Gd2S3
Forbidden gap: 2.55 eV

AsSBr
Forbidden gap: 2.5 eV

LaS0.813Se0.187F
Forbidden gap: 2.53 eV

Y4Si3S12
Forbidden gap: 2.5 eV

Tl2GeS3
Forbidden gap: 2.3 eV

KSbP2S6
Forbidden gap: 2.9 eV